Laboratory data

composition & method & Vickers hardness [GPa] \\
\hline
Co1.5Cr0.5FeGe (Fm-3m, load 1.96 N, 295 K) & experiment & 6.3 \\